Reported measurements

| compound | lanthanide valence, lab-measured |
|---|---|
| YbRh2Si2 (I4/mmm, roughly, at 300 K, by resonant inelastic x-ray scattering) | 2.9 |